Table 5. Bandgap of some solids
Material	Eg (eV)
Cu2BaGeS4	2.49
Er(FeGe)2	0
Ge0.825Sn0.175	0.38
SrPt4Ge12	0
AgAlGeSe4	2.02
Mn0.55Zn0.45GeN2	2.6